The conduction band of cadmium tetraphosphide lies 1.0 eV above its valence band. Cu3Cd2In3S8 is a semiconductor with a forbidden gap of 1.43 eV. What is the forbidden gap of Sr2CdTeO6? It is 3.8 eV. Cadmium germanium diarsenide (CdGeAs2) possesses a forbidden gap of about 0.53 eV.